GaTaO₄
Gap: 4.61 eV

CaGdAlO₄
Gap: 4.5 eV

Gd₂S₃
Gap: 2.55 eV

Gd₂Ti₂S₂O₅
Gap: 1.88 eV

Gd₂SnSe₅
Gap: 1.7 eV

Cu₃GdS₃
Gap: 1.62 eV